Band gap
- NiZr: 0 eV
- Zr2Ru3Si4: 0 eV
- SnZr0.58Ti0.42Se3: 0.78 eV
- BaHf0.176Zr0.824S3: 1.88 eV
- Zr3Ir: 0 eV
- zirconium vanadate (ZrV2O7): 2.05 eV
- zirconium titanate: 3.65 eV
- CuZr2: 0 eV